Table 1. Forbidden gap of some solids
Material	E_g (eV)
Al2Ru	0.3
Mo0.5Ru0.5	0
URuSn	0
RuAsS	1.2